Experimental results

[experimental] YCu5 (P6/mmm): unit cell = a = 4.984 Å, c = 4.117 Å, 14.76 Å³ per atom
[experimental] C9H7CrNO3 (P-1, 150 K): unit cell = 10.85 Å³ per atom
[experimental] In0.964Pd1.892Cu1.144 (I4/mmm): unit cell = a = 4.093 Å, c = 7.178 Å
[experimental] C11H7AuClN (C2/c, 123 K): unit cell = a = 38.276 Å, b = 3.943 Å, c = 13.178 Å
[experimental] Cs2Sn0.5Ti0.5Br6 (Fm-3m, vacancy-ordered double perovskite, cubic): unit cell = a = 10.73 Å
[experimental] AgC2O5N5H4 (Cc, 298 K): unit cell = 10.25 Å³ per atom
[experimental] NbSeI (F-43m): unit cell = a = 10.782 Å, 26.11 Å³ per atom
[experimental] AgC4O3N2H7 (C2221, 296 K): unit cell = a = 7.422 Å, b = 8.011 Å, c = 21.526 Å, 9.41 Å³ per atom
[experimental] Pr2P3H5O10 (P21/c): unit cell = 11.94 Å³ per atom
[experimental] Ta2Se (P4/nmm): unit cell = a = 3.375 Å, c = 9.832 Å
[experimental] LuNiC2 (Amm2, 298 K): unit cell = a = 3.451 Å, b = 4.479 Å, c = 5.986 Å
[experimental] C6H2BBrCl2 (C2/c, 173 K): unit cell = 15.10 Å³ per atom
[experimental] IrBr3 (C2/m): unit cell = a = 6.3 Å, b = 10.98 Å, c = 6.34 Å
[experimental] BaHF (Pnma, powder, PbCl2-type (cotunnite), partial H/F order, Pnma setting, 300 K): unit cell = a = 6.844 Å, b = 4.131 Å, c = 7.887 Å
[experimental] ZnCr0.75Fe1.25O4 (Fd-3m, 295 K): unit cell = a = 8.418 Å
[experimental] DyCo2Ge2 (I4/mmm, powder): unit cell = a = 3.97 Å, c = 10.08 Å
[experimental] KSnSb (P63mc): unit cell = a = 4.359 Å, c = 13.15 Å
[experimental] Ca3CoIrO6 (R-3c, powder, 300 K): unit cell = a = 9.214 Å, c = 10.9 Å
[experimental] CsOsF6 (R-3, powder): unit cell = a = 7.85 Å
[experimental] Ta2Co (I4/mcm): unit cell = a = 6.116 Å, c = 4.969 Å, 15.49 Å³ per atom
[experimental] U2Ta2O7 (Fd-3m): unit cell = a = 10.37 Å, 12.67 Å³ per atom
[experimental] VB (Cmcm, 295 K): unit cell = a = 3.062 Å, b = 8.05 Å, c = 2.973 Å, 9.16 Å³ per atom
[experimental] CH2O2N6 (Pna21, 173 K): unit cell = a = 9.855 Å, b = 8.082 Å, c = 6.059 Å, 10.97 Å³ per atom
[experimental] C9H8O2S (P-1, 293 K): unit cell = 10.18 Å³ per atom